Laboratory data

When ScCoGa (P63/mmc) is measured, the unit cell is c = 8.155 Å. When C14H18CoN2O5 (P1, 296 K) is measured, the unit cell is 10.88 Å³ per atom. Researchers measured Se2O5 (P21/c) and found that its unit cell is 15.85 Å³ per atom. Researchers measured C24H19BN2Se (C2/c) and found that its unit cell is b = 11.075 Å. Researchers measured Au2PbP2 (Cmcm) and found that its unit cell is a = 3.236 Å, b = 11.371 Å, c = 11.218 Å. When CH3O2N3S (P-1, 120 K) is measured, the unit cell is 11.45 Å³ per atom. When NaV2O5 (Pmn21) is measured, the unit cell is a = 3.612 Å, b = 4.791 Å, c = 11.329 Å, 12.25 Å³ per atom. Researchers measured CdAu (P31m) and found that its unit cell is a = 8.105 Å, c = 5.797 Å, 18.32 Å³ per atom.